| Crystal | Gap (eV) |
|---|---|
| Sr3GeOSe4 | 3.52 |
| Sr2MoO4 | 0 |